| compound | unit cell, measured |
|---|---|
| Hf9Ni11 (I4/m) | a = 9.79 Å, c = 6.53 Å |